Experimental results

| formula | unit cell, measured |
|---|---|
| BaFe2As1.38P0.62 (I4/mmm, 10 K) | c = 12.756 Å |
| HoS (Fm-3m) | a = 5.438 Å, 20.10 Å³ per atom |
| Li2Ca2Si2O7 (P6122, 295 K) | a = 5.096 Å, c = 41.264 Å, 11.90 Å³ per atom |
| ErGa3 (Pm-3m) | a = 4.211 Å, 18.67 Å³ per atom |
| CuTe2 (Pa-3) | a = 6.605 Å |
| Lu3Mn3Ga2Si (P-62m) | a = 6.838 Å, c = 4.173 Å, 18.78 Å³ per atom |
| UMn2 (Imma) | a = 4.816 Å, b = 5.248 Å, c = 7.182 Å, 15.13 Å³ per atom |
| Ce0.18Zr0.82O2 (P42/nmc) | a = 3.637 Å, c = 5.235 Å |
| PrAu3.86Al8Si1.14 (P4/mmm, 293 K) | a = 4.26 Å, c = 14.224 Å |
| KVOPO4 (Pna21, powder, Pna21 setting, 10 K) | a = 12.752 Å, b = 6.36 Å, c = 10.498 Å |
| Co0.96Pt1.04 (P4/mmm, film, 40 nm) | c = 3.714 Å |
| H3CN2O (P21/c, 296 K) | 8.57 Å³ per atom |
| Zr2Al0.35Pb0.65C (P63/mmc) | a = 3.365 Å, c = 14.645 Å |
| Er(MnSi)2 (I4/mmm, powder, 293 K) | a = 3.905 Å, c = 10.42 Å |
| Co0.3Zn0.7Fe2O4 (Fd-3m) | a = 8.43 Å |
| CdH10C4S2I2N2 (Pbcn, 293 K) | a = 10.369 Å, b = 9.809 Å, c = 12.792 Å, 15.49 Å³ per atom |
| GdH12N3O15 (P-1, 173 K) | 9.97 Å³ per atom |
| FeH12C5NCl2O5 (P21/c, 293 K) | 11.90 Å³ per atom |
| Sn2OF5 (C2/m, 293 K) | a = 9.16 Å, b = 6.643 Å, c = 8.339 Å |
| Ba3NaIrO6 (R-3c) | a = 10.128 Å, c = 11.905 Å |
| AsH10C4S2I3 (P21/c, 120 K) | 15.96 Å³ per atom |
| Ag2O3 (Fdd2) | a = 10.49 Å, b = 12.869 Å, c = 3.664 Å, 12.36 Å³ per atom |
| Co2PH2CO7 (P21/c, 293 K) | 10.10 Å³ per atom |
| SmTi2Al20 (Fd-3m, 298 K) | a = 14.705 Å, 17.28 Å³ per atom |